| Compound | $E_g$ (eV) |
|---|---|
| Ho3GaS6 | 3.03 |
| HoBi | 0 |
| Ho2S3 | 2.58 |
| HoVO4 | 3.79 |
| I | 1.3 |
| Tl6SI4 | 2.04 |
| RbIO3 | 4.0 |
| TlPbI3 | 2.3 |
| AgI (wurtzite) | 3.0 |
| Tl2TeI6 | 1.47 |